Reported measurements

- Hf3Pd4P3 (Pnma): unit cell (measured) b = 3.787 Å
- KSmF4 (Fm-3m): unit cell (measured) a = 5.851 Å
- C2H4FNO (P-1): unit cell (measured) a = 5.103 Å, b = 5.343 Å, c = 6.901 Å
- Ni2Si (Pnma, powder): unit cell (measured) a = 5.001 Å, b = 3.727 Å, c = 7.054 Å